Measured properties

composition, source, effective paramagnetic moment [μB]
"Ir3Nd (R-3m, from a Curie–Weiss fit to susceptibility)", lab-measured, 3.63
"HoIr2Si2 (I4/mmm, along c, fitted from 200 to 380 K, from the inverse magnetic susceptibility, on a single crystal)", lab-measured, 10.64
"NdRh3B (Pm-3m, from a Curie–Weiss fit, on a polycrystal)", lab-measured, 3.62
"CePdGa6 (P4/mmm, along c, fitted above 100 K, from a Curie–Weiss fit, on a single crystal)", lab-measured, 2.45
"PuPd3 (Pm-3m, roughly, from a modified Curie–Weiss fit, on a polycrystal)", lab-measured, 1
"YbB2 (P6/mmm, from the high-temperature magnetic susceptibility, on a polycrystal)", lab-measured, 4.5
"EuIn2As2 (P63/mmc, a mean over directions, from a Curie–Weiss fit to susceptibility, on a single crystal)", lab-measured, 8.05
"EuAuAs (P63/mmc, in the basal plane, up to 300 K, from a Curie–Weiss fit to susceptibility, on a single crystal)", lab-measured, 8
"Ce2PdGa12 (P4/nbm, along c, fitted above 100 K, from a Curie–Weiss fit, on a single crystal)", lab-measured, 2.59
"Nd3BWO9 (P63, in the basal plane, fitted from 200 to 300 K, from a Curie–Weiss fit, on a single crystal)", lab-measured, 3.76
"EuIn2P2 (P63/mmc, along c, fitted above 80 K, by magnetic susceptibility, on a single crystal)", lab-measured, 7.91
"TbTe3 (Cmcm, a mean over directions, from a Curie–Weiss fit, on a single crystal)", lab-measured, 9.88
"InPdTm (P-62m, up to 300 K, from the magnetic susceptibility, on a polycrystal)", lab-measured, 7.88
"PuRh2 (Fd-3m, from the magnetic susceptibility)", lab-measured, 0.88
Gd2Zr2O7 (Fd-3m), lab-measured, 7.83
"Dy2Be2GeO7 (P-421m, from a high-temperature Curie–Weiss fit, on a powder)", lab-measured, 10.89